CeAl₃ is a metallic conductor, and has no bandgap. LaAl₃Pd₂ is a metal ($E_g$ = 0 eV). For Ce₃Al₁₁, the bandgap is zero. NbNi₂Al is a metallic conductor, and has no bandgap.